Sr₂Mg(BO₃)₂
Band-gap energy: 7.21 eV

Ni₃B
Band-gap energy: 0 eV

B₄C
Band-gap energy: 2.09 eV

ZrB₁₂
Band-gap energy: 0 eV